Experimental results

According to lab measurements, LaNb2MnClO7 (P4/mmm, powder, for Mn) has an ordered moment of 4.5 μB.

In the laboratory, ThCo5 (P6/mmm, for Co) shows an ordered moment of 1.2 μB.

According to lab measurements, LaCo2P2 (I4/mmm, by neutron diffraction, on a polycrystal, for Co) has an ordered moment of 0.44 μB.

In the laboratory, Ba2MnS3 (Pnma, orthorhombic Pnma, for Mn, 4 K) shows an ordered moment of 3.4 μB.

In the laboratory, LiCu2O2 (Pnma, orthorhombic, for Cu) shows an ordered moment of 0.85 μB.

According to lab measurements, Cu2Fe2Ge4O13 (P21/m, at 1.5 K, by neutron diffraction, on a single crystal, for Fe) has an ordered moment of 3.6 μB.

According to lab measurements, Sc0.9Lu0.1MnSi (Pnma, for Mn, 2 K) has an ordered moment of 1.5 μB.

In the laboratory, Mn2O3 (Pbca, powder, for Mn, 2 K) shows an ordered moment of 3.1 μB.